For Zn3In2S6, the band gap is 2.81 eV.

Going from SrCdGeS4 to K2Ag2SnS4, the band gap rises from 2.6 eV to 2.66 eV.

The accepted value for the band gap of MoWS4 is 1.4 eV.